Ba2WO5
Band gap: 3.9 eV

Fe10Ti10O35
Band gap: 2.5 eV

BiRhO3
Band gap: 1.3 eV

Ti(SnO2)2
Band gap: 1.5 eV

lithium metagallate
Band gap: 5.6 eV

Bi3O4Cl
Band gap: 2.8 eV

BaV2SeO8
Band gap: 2.13 eV

Ga1.2In0.8O3
Band gap: 3.82 eV

zinc manganite (ZnMn2O4)
Band gap: 1.7 eV

Sr2GaO3CuS
Band gap: 2.43 eV